Measured properties

C8H5BrCl3N3 (P21, 293 K) by measurement -> unit cell 14.06 Å³ per atom
LaRu3Si2 (P6/mmm, powder) by measurement -> unit cell a = 5.676 Å, c = 3.558 Å
Fe3.02Ni1.00Co0.06P1.92 (Pnma) by measurement -> unit cell a = 5.748 Å, b = 3.548 Å, c = 6.661 Å
SrMn2As2 (P-3m1, trigonal, corrugated honeycomb Mn layers, 5 K) by measurement -> unit cell a = 4.29 Å, c = 7.24 Å
NiSnF6 (R-3) by measurement -> unit cell a = 5.152 Å, c = 13.763 Å, 13.18 Å³ per atom
Ba4NaAl2B8Cl3O18 (P42nm, 293 K) by measurement -> unit cell a = 12.048 Å, c = 6.816 Å, 13.74 Å³ per atom
K3FeO2 (P41212, powder) by measurement -> unit cell a = 6.042 Å, c = 14.027 Å
Fe0.329Co0.667Al0.004 (Im-3m, 295 K) by measurement -> unit cell a = 2.842 Å
Zr0.85Cd0.15O2 (P42/nmc, nanostructure, 295 K) by measurement -> unit cell a = 3.619 Å, c = 5.132 Å
Lu4Al2O9 (P21/c, P21/c setting, 301 K) by measurement -> unit cell a = 7.236 Å, b = 10.333 Å, c = 11.096 Å
NaSnH2C2O5F (P-1, 300 K) by measurement -> unit cell 12.86 Å³ per atom
LiCoGaF6 (P42/mnm) by measurement -> unit cell a = 4.629 Å